Table 7. Band-gap energy of some solids
Material	E_g (eV)
Gd₂Ti₂O₇	3.5
GdNbO₄	4.93
GdCrO₃	3.21
Gd₂SiO₅	5.95
KGd(WO₄)₂	4.3
Gd₂FeSbO₇	2.15